The bandgap of Sc is 0 eV, as it is metallic. AgScO2 has a 3.8 eV bandgap. What is the bandgap of ScP? It is 1.1 eV. Take the bandgap of Bi(SbTe2)3 to be 0.17 eV. For V3Sb, the bandgap is zero. For Na2CuSbS3, the bandgap is around 1.8 eV. Bi3SbO7's bandgap is 2.71 eV. LaFe4Sb12 is a metal ($E_g$ = 0 eV). The valence and conduction bands of Li3Sb (hexagonal) are separated by 1.0 eV. Tl7Sb2 is metallic, so its bandgap is 0 eV.